The forbidden gap is 0 eV for YAl₂Si₂, 0 eV for CaGaSi, 0.13 eV for ReSi₂ and 1.46 eV for Co(SiP)₃.